Sr2Ta2O7 (Cmcm, polycrystal): Approximate Nb fraction x in Sr2(Ta1-xNbx)2O7 at which the low-temperature structure changes from the doubled-a superlattice of Sr2Ta2O7 (lower x) to the incommensurate modulation of Sr2Nb2O7 (higher x) | measured | value 0.5 Nb fraction x of the Ta sites